SrGeOSe₂ is characterized by a forbidden gap of 3.16 eV.

Sr₂CaMoO₆ has a forbidden gap of 2.7 eV.

Rh₄Sn₁₃Sr₃ is a metallic conductor, and has no forbidden gap.

Another example is tristrontium magnesium disilicate, with a forbidden gap of approximately 5.96 eV.